Measured properties

Au2Pb (Fd-3m, cubic Laves phase, 300 K) | experimental | unit cell a = 7.91 Å
Cu3Mo2O9 (Pnma, powder, orthorhombic (average structure), 290 K) | experimental | unit cell a = 7.68 Å, b = 6.88 Å, c = 14.65 Å
Rb2BiCl5O20 (P-1) | experimental | unit cell 15.5 Å³ per atom
SiPt (Pnma) | experimental | unit cell a = 5.58 Å, b = 3.59 Å, c = 5.92 Å, 14.8 Å³ per atom